Cd2GaAgS4 exhibits a gap of 2.28 eV. CdGa4Sb4Te and cadmium chloride have gaps of 0.8 and 6.4 eV, respectively. $E_g$(cadmium(II) bromide) = 4.5 eV. Going from CdLa2S4 to cadmium orthogermanate, the gap rises from 2.6 eV to 3.15 eV. Cadmium gallium selenide is characterized by a gap of 2.43 eV. How wide is the gap in KCdCO3F? It's 5.11 eV. Take the gap of Tl4CdI6 to be 2.8 eV. K2Au4CdS4 ($E_g$ = 2.79 eV) is a semiconductor.